Table 3. Band gap of some solids
Material	E_g (eV)
La₃Tl	0
LaFS0.11Se0.89	2.23
LaIr₂Si₂	0
LaN₅Si₃	4.5
La₃NbO₇	3.9
Sr0.93La0.07TiO3	3.15